Lu0.5Er0.5VO4 is characterized by a forbidden gap of approximately 3.68 eV.

The valence and conduction bands of Li₂Nd₂Ti₃O₁₀ are separated by 3.65 eV.

How wide is the forbidden gap in AgAlO₂? It's about 2.95 eV.

LaTiO₃ has a forbidden gap of 0.2 eV.

CaGdAlO₄ is a wide-gap material with a forbidden gap of approximately 4.5 eV.

Take the forbidden gap of Ca₂InSbO₆ to be about 4.5 eV.